| Compound | Eg (eV) |
|---|---|
| Ba₃Ge₂O₄Te₃ | 2.08 |
| SnO₂ | 3.6 |
| Ba₃Sc₂Cu₂S₂O₅ | 3.27 |
| K₂Ti₄O₉ | 3.54 |
| La3Ga5.5Nb0.5O14 | 3.95 |
| Mn₂V₂O₇ | 1.75 |
| AgIO₃ | 3.4 |
| Bi₂Ti₄O₁₁ | 3.24 |
| Fe₂TiO₅ | 2.2 |
| NaBiMo1.5W0.5O8 | 3.13 |